Laboratory data

compound, source, value [meV/A]
"TiN (Fm-3m, film): Formation energy per unit length of a monatomic [110]-oriented step (Ti or N edge termination unknown) on the bare TiN(001) surface (positive: energy cost relative to the flat terrace), uncertainty ±50 meV/Å", experimental, 210